| Material | Energy gap (eV) |
|---|---|
| Cs2AgTlCl6 | 1.96 |
| CsIO3 | 4.2 |
| CsCdTbSe3 | 2.67 |
| CsCdTmTe3 | 2.01 |